The band gap of Sn₂P₂Se₆ is 1.73 eV.

RbHfCuSe₃ is characterized by a band gap of around 1.2 eV.

The conduction band of In1.2Ga0.8HgSe4 lies 1.79 eV above its valence band.

With a band gap of around 2.6 eV, Na₂GeSe₃ is a semiconductor.

What is the band gap of Hg₄BiSe₂Cl₅? It is around 2.53 eV.

Sr₃Ge₂O₄Se₃ ($E_g$ = 2.96 eV) is a semiconductor.